LaSO has a 2.56 eV bandgap.

CaLa2S4 is a semiconductor with a bandgap of approximately 2.7 eV.

The conduction band of LaCd3P3 lies 0.73 eV above its valence band.

$E_g$(CaLa4Ti4O15) = 3.79 eV.

LaPt5 is a metal, with no bandgap.

LaSb2 has no bandgap: it is a metal.